Cu2ZnSn0.5Ge0.5S4 exhibits a forbidden gap of about 1.94 eV.

Zn0.92Cd0.08Se has a forbidden gap of approximately 2.61 eV.

Take the forbidden gap of Na6ZnS4 to be about 3.47 eV.

E_g(zinc nitride fluoride (Zn2NF)) = 2.8 eV.

Take the forbidden gap of ZnS0.7O0.3 to be 3.1 eV.

For YZn, the forbidden gap is zero.